Table 8. Band gap of some solids
Material	Eg (eV)
Yb3In3Ge2Au	0
BaPt4Ge12	0